Experimental results

formula, source, unit cell
MnC4BrO4 (P21/c), measured, 17.16 Å³ per atom
"C4H2F (P-1, 293 K)", measured, 11.04 Å³ per atom
TiO2 (I41/amd), measured, "a = 3.785 Å, c = 9.514 Å, 11.36 Å³ per atom"
"C26H12Cl4GaS14 (P21/m, 296 K)", measured, 15.65 Å³ per atom